Cerium orthoniobate and strontium monoaluminate (SrAl₂O₄) have band gaps of 3.25 and 6.5 eV, respectively. Lu₂SO₂ is known to have a band gap of 4.48 eV. With a band gap of 1.35 eV, Cs2WO1.3Cl4.7 is a semiconductor. La₃InO is a metal, with no band gap. CuAl0.75Ga0.25O2 is characterized by a band gap of 3.17 eV. TiO₂ (rutile) is characterized by a band gap of 3.0 eV. Going from ThTeO to RbNdTa₂O₇, the band gap rises from 1.45 eV to 4.54 eV. Diiron trioxide (Fe₂O₃) has a 2.2 eV band gap.